With a forbidden gap of about 0.9 eV, zinc monoarsenide (ZnAs) is a semiconductor.

Zn0.07Ga0.93N0.93O0.07 has a wider forbidden gap (2.89 eV) than zinc nitride fluoride (2.8 eV).

Ba₂ZnS₃ is a wide-gap material with a forbidden gap of 3.18 eV.